Energy gap
- Gd3Ga3Al2O12: 5.96 eV
- Gd3Al5O12: 5.87 eV